E_g(antimony sulphoiodide) = 1.84 eV. SnSe0.87S0.1I0.03 is characterized by a bandgap of about 0.93 eV. Lanthanum(III) iodide is a wide-gap material. Its bandgap is about 3.3 eV. BiOBr0.875I0.125 has a bandgap of 2.0 eV. Rubidium iodide (RbI) exhibits a bandgap of 6.1 eV. For rubidium molybdenyl iodate, E_g = 3.1 eV.